Be3Al2Si6O18 is characterized by a band gap of about 8.9 eV. BeTe is a semiconductor with a band gap of around 2.8 eV. For RbBe2BO3F2, $E_g$ = 8.18 eV. What is the band gap of BeO? It is 10.6 eV.